{"formula": "FeSi (P213): Temperature derivative of the isothermal bulk modulus, (dK/dT) at constant pressure, from a fit to measured pressure-volume-temperature data. It equals K^2 times the pressure derivative of the volume thermal expansion coefficient, so the negative sign means that expansion falls as pressure rises (same fit: K0 = 172 GPa, K' fixed at 4, zero-pressure volume expansion 5.1e-5 per K; uncertainty 0.008 GPa/K)", "source": "measured", "value [GPa/K]": -0.043}